PdTe
Band-gap energy: 0 eV

Bi2Te2.1Se0.9
Band-gap energy: 0.33 eV

Ge30P16Te8
Band-gap energy: 0.62 eV

Sn1.03Te
Band-gap energy: 0.21 eV

Cd0.2595Hg0.7405Te
Band-gap energy: 0.16 eV

Cs2Cd3Te4
Band-gap energy: 2.45 eV

ThS
Band-gap energy: 0 eV

K3Cu3Th2S7
Band-gap energy: 2.49 eV

CuTh2
Band-gap energy: 0 eV

Th3Al2
Band-gap energy: 0 eV